barium orthoplumbate
Bandgap: 1.7 eV

(Al0.17Ga0.83)2O3
Bandgap: 4.98 eV

Tb₄O₄Se₃
Bandgap: 1.38 eV

holmia
Bandgap: 5.3 eV